What is the band gap of RbV3Sb5? It has none, as it is a metal. AgSb0.3Bi2.7S5 is a semiconductor whose band gap is 0.6 eV. Ag3SbS3 and Cs(SbS2)2 have band gaps of 1.8 and 2.05 eV, respectively. Sr3AlSb3 is a semiconductor with a band gap of around 0.7 eV. Bi1.5Sb0.5YO4Cl possesses a band gap of about 2.1 eV. CeAuSb2 is a metal, with no band gap. The accepted value for the band gap of InSb is 0.17 eV. Pb3Sb8S15 is known to have a band gap of 1.6 eV. SbI3's band gap is around 2.3 eV.